E_g(K7TaAs4) = 1.8 eV.

GaAs is a semiconductor with a forbidden gap of 1.42 eV.

E_g(AsI3(S8)3) = 2.31 eV.

What is the forbidden gap of V2AsC? It has none, as it is a metal.